Energy gap
- Ga0.997B0.003Se: 1.96 eV
- YRh4B4: 0 eV
- Re7B3: 0 eV
- HoB6: 0 eV
- Bi(BO2)3: 4.55 eV
- Zn4B6O13: 5.8 eV